CeCoSi has no gap: it is a metal.

ThSi2 is metallic, so its gap is 0 eV.